Table 7. Band gap of some solids
Material	E_g (eV)
U₃Cu₃Sn₄	0
UIr₂Si₂	0
UBi₂	0
URh₂Ge₂	0